Ba2ZnCu2(SeO)2
Band-gap energy: 2.22 eV

NaYbSe2
Band-gap energy: 1.9 eV

PbSeO4
Band-gap energy: 4.3 eV

Cu2GeS2.4Se0.6
Band-gap energy: 1.57 eV

SrZnSiSe4
Band-gap energy: 1.93 eV

HfS1.36Se0.64
Band-gap energy: 1.66 eV